According to lab measurements, FeSb2 (Pnnm, at 295 K, by Mössbauer spectroscopy, on single crystals, for Fe) has a quadrupole splitting of 1.3 mm/s.

In the laboratory, LaFe4Sb12 (Im-3, at 295 K, by Mössbauer spectroscopy, for Fe) shows a quadrupole splitting of 0.38 mm/s.